The band gap is 2.09 eV for Ga0.6In1.4Se3, 2.23 eV for Sm4GaSbS9, 1.27 eV for Ga2SeTe2, 3.8 eV for NdGaO3, 1.63 eV for Ba2GaSe4 and 3.26 eV for Zn3GaInS6.